What is the band gap of La3WO6Cl3? It is 3.84 eV. KCuLa2S6 exhibits a band gap of approximately 2.4 eV. The valence and conduction bands of LaOCuSe are separated by about 2.8 eV. La3Rh4Pb13 is a metal, with no band gap.